The bandgap of OsW2 is 0 eV, as it is metallic.

The accepted value for the bandgap of AgIn(WO4)2 is 3.12 eV.

W3Os is a metal (Eg = 0 eV).

With a bandgap of approximately 3.6 eV, Sr2CaWO6 is a wide-gap material.

For Ag2WO4, the bandgap is 3.21 eV.

What is the bandgap of W? It has none, as it is a metal.